What is the band gap of LuOs3B2? It has none, as it is a metal.

Another example is LuN, with a band gap of approximately 1.6 eV.